V₂PbO₆
Energy gap: 2.6 eV

Li₃VO₄
Energy gap: 3.87 eV

VAl(TeO₄)₂
Energy gap: 2.9 eV

CaV₂O₄
Energy gap: 0.07 eV

ScV0.2P0.8O4
Energy gap: 4.18 eV

Bi0.6Dy0.4VO4
Energy gap: 2.62 eV

LaVO₃
Energy gap: 1.1 eV

Lu0.5Pr0.5VO4
Energy gap: 3.21 eV

VBe₁₂
Energy gap: 0 eV

V₃Pt
Energy gap: 0 eV